Table 4. Band gap of some solids
Material	$E_g$ (eV)
plutonium monosulphide	0.24
PuPd₃	0
plutonium monocarbide (PuC)	0
plutonium (Pu)	0
plutonium monophosphide (PuP)	0
RbHfCuSe₃	1.2
rubidium hexaiodoplatinate(IV)	1.33
Rb₆(PS₅)(P₂S₁₀)	2.3
RbEuAsS₃	2.0
RbHfCuS₃	1.7